[experimental] Cs3Sb1.86Bi0.14Cl9 (P321, diffuse reflectance): band gap = 2.88 eV
[experimental] KH2PO4 (I-42d, tetragonal paraelectric): band gap = 7.6 eV
[experimental] ErPdSb (F-43m, polycrystal, Arrhenius slope of high-temperature resistivity): band gap = 0.28 eV
[experimental] SiC (P63mc, 8-layer polytype, optical): band gap = 2.8 eV